The energy gap in Sn0.97Ni0.03O2 amounts to 3.76 eV.

With an energy gap of 0.1 eV, U3Bi4Ni3 is a narrow-gap material.